Some typical values of the bandgap are 3.51 eV for RbPb2Br5, 6.1 eV for RbI, 0 eV for Re3B and 0 eV for Hf5Re24.